Experimental results

composition, source, value [1]
"VN (Fm-3m): Pressure derivative of the bulk modulus, B0' = dB/dP at zero pressure (positive: stiffens on compression), from volume against quasi-hydrostatic pressure to 29 GPa (fitted together with B0 = 300 GPa)", lab-measured, 3.6
"SiO2 (P3221): Pressure derivative dK/dP of the isothermal bulk modulus of alpha-quartz at zero pressure (positive means stiffening under hydrostatic compression), from volumes measured up to 61.4 kbar with K fixed at the acoustic value of 0.371 Mbar", lab-measured, 6.2
"CaTiO3 (Pnma, orthorhombic perovskite): K0', third-order Birch-Murnaghan fit up to 10 GPa", lab-measured, 6.6
"Mg (P63/mmc, powder, 300 K): Pressure derivative B0' of the bulk modulus in a third-order Birch-Murnaghan fit to the room-temperature volume of hcp Mg against pressure (B0 = 36.8 GPa, V0 = 13.88 cm3/mol; own data to 18.6 GPa fitted together with earlier data)", lab-measured, 4.3
"CuI (F-43m, 240 K): Mode Grüneisen parameter of the zone-centre LO phonon at 240 K, -dln(frequency)/dln(V) (positive means the mode stiffens under pressure), from hydrostatic pressure shifts and a temperature-dependent bulk modulus from earlier work", lab-measured, 1.8
"FeGe (P213, powder, cubic B20, 295 K): B' from Murnaghan fit to V(p)", lab-measured, 4.7
"BaCa(CO3)2 (P321, powder, trigonal alstonite): B0' from third-order Birch-Murnaghan fit, 0-9 GPa", lab-measured, 4.4
"CoSb3 (Im-3, powder, skutterudite (CoAs3 type)): B0' from equation of state fit", lab-measured, 4.1
"SrClF (P4/nmm, 5 K): EPR g factor, with the field along c, of the spin-1/2 tetragonal (C4v) La2+ centre (5d x2-y2 electron) on a Sr site in SrFCl at 5 K, in a crystal grown with typically 0.1-0.2% LaF3 and X-irradiated; the free electron's is 2.0023", lab-measured, 1.79
"MnGe (P213, powder, 295 K): Pressure derivative dB/dP of the bulk modulus of the low-spin state, from 7 to 30 GPa at room temperature (Murnaghan fit with B0 = 237 GPa and V0 = 106.6 A^3 per cell); positive means stiffening", lab-measured, 4.3
"Ar (Fm-3m): Pressure derivative of fcc argon's bulk modulus, dK/dP, referred to zero pressure and 0 K, from a Rydberg-Vinet plus Mie-Grüneisen-Debye fit to quasi-hydrostatic room-temperature compression data with K0 fixed at 2.65 GPa", lab-measured, 7.423
"YInO3 (P63cm, powder, 10 K): g factor, perpendicular to the trigonal-bipyramid axis, of the high-spin S = 5/2 Fe3+ dopant replacing 10% of In in hexagonal YInO3, at 10 K (the moment per Fe is g times S Bohr magnetons)", lab-measured, 2.007